Al5C3N
Bandgap: 2.2 eV

C6Li
Bandgap: 0 eV

silver(I) carbonate (Ag2CO3)
Bandgap: 2.5 eV

Cu(NCS)2
Bandgap: 1.3 eV